CeV2BiO8 possesses a gap of about 1.69 eV. VAl(TeO4)2 possesses a gap of 2.9 eV. The conduction band of tellurium dioxide lies about 3.8 eV above its valence band. ZnBi12O20 has a gap of around 2.69 eV. Bismuth oxide fluoride (BiOF) is a wide-gap material with a gap of about 3.6 eV. What is the gap of sodium tantalum oxide? It is about 4.0 eV. With a gap of 3.6 eV, strontium indate (SrIn2O4) is a wide-gap material. The valence and conduction bands of Ba2Sb2O2S3 are separated by 2.78 eV. Barium metatantalate (BaTa2O6) is characterized by a gap of around 4.1 eV. Si3(BiO3)4 is characterized by a gap of around 4.35 eV.